## CrSi2 (P6422)
Measured results
elastic constant C11: 372 GPa

## FeSi (P213, 300 K)
Measured results
elastic constant C11: 317 GPa

## ZrC0.94 (Fm-3m)
Measured results
elastic constant C11: 472 GPa

## Ca(HO)2 (P-3m1)
Measured results
elastic constant C11: 102 GPa

## URu2Si2 (I4/mmm, 4.2 K)
Measured results
elastic constant C11: 268 GPa

## KZnF3 (Pm-3m)
Measured results
elastic constant C11: 134 GPa

## SrTiO3 (Pm-3m, cubic perovskite)
Measured results
elastic constant C11: 322 GPa

## Cu (Fm-3m, fcc, 300 K)
Measured results
elastic constant C11: 169 GPa

## BaIF (P4/nmm)
Measured results
elastic constant C11: 56 GPa

## BaF2 (Fm-3m, 300 K)
Measured results
elastic constant C11: 89 GPa

## GaSe (P-6m2)
Measured results
elastic constant C11: 105 GPa

## Ge (Fd-3m, 300 K)
Measured results
elastic constant C11: 129 GPa

## Bi (R-3m, 4.2 K)
Measured results
elastic constant C11: 69 GPa

## BaLiF3 (Pm-3m)
Measured results
elastic constant C11: 130 GPa

## NaF (Fm-3m, 300 K)
Measured results
elastic constant C11: 96 GPa

## EuTe (Fm-3m, 77.6 K)
Measured results
elastic constant C11: 94 GPa

## Ca3TaGa3Si2O14 (P321, 296 K)
Measured results
elastic constant C11: 156 GPa

## GaP (F-43m, 300 K)
Measured results
elastic constant C11: 141 GPa

## ZnS (P63mc)
Measured results
elastic constant C11: 124 GPa

## Fe0.71Ni0.29 (Fm-3m)
Measured results
elastic constant C11: 147 GPa

## Ru (P63/mmc)
Measured results
elastic constant C11: 563 GPa

## CrSi2 (P6222, hexagonal C40)
Measured results
elastic constant C11: 372 GPa

## CsI (Pm-3m, 300 K)
Measured results
elastic constant C11: 25 GPa

## Sb (R-3m, 295 K)
Measured results
elastic constant C11: 99 GPa